The bandgap is 1.55 eV for CaMnO3, 1.1 eV for Ca6Sb0.94Bi1.06N2, 3.55 eV for Ca3V2O8, 0.24 eV for Ca2Os2O7, 0 eV for Ca2Al3Si4 and 0 eV for KCa2Fe4As4F2.